| Compound | Band gap (eV) |
|---|---|
| Zn0.33Cd0.67Se | 1.99 |
| ZnTiO3 | 3.1 |
| Gd2TiZnO6 | 3.8 |
| ZnGa2GeN4 | 3.02 |
| FeZnMo3O8 | 1.2 |
| K10Zn4Ge4S17 | 3.34 |
| ZnLu2S4 | 3.7 |
| Zn2Mo3O8 | 1.9 |
| Na2ZnGe2Se6 | 2.36 |
| Cu2ZnSnSe4 | 1.0 |